Table 2. Band gap of some solids
Material	Eg (eV)
Cs2SnI0.43Cl5.57	3.32
BaPd(IO3)4	1.97
GeI2	2.59
La2IOs2	0